For Sc3CoC4, the bandgap is zero. What is the bandgap of Na2Ca2(CO3)3? It is 6.05 eV. Columbium carbide (NbC) is a metallic conductor, and has no bandgap. The accepted value for the bandgap of benzene (C6H6) is around 8.0 eV. Sc3NiC4 is a metallic conductor, and has no bandgap. LiC12 has no bandgap: it is a metal. It takes 2.28 eV to lift an electron across the bandgap of CuH3C4IN. What is the bandgap of NbC0.5? It has none, as it is a metal. Tantalum hemicarbide (Ta2C) is a metallic conductor, and has no bandgap. Diyttrium tricarbide is a metallic conductor, and has no bandgap.